It takes around 2.08 eV to lift an electron across the gap of Li₃Ge₃Se₆. The conduction band of Gd₂Sn₂O₇ lies 4.9 eV above its valence band. GdMo₆Se₈ has no gap: it is a metal. The gap of GdTe is 0 eV, as it is metallic.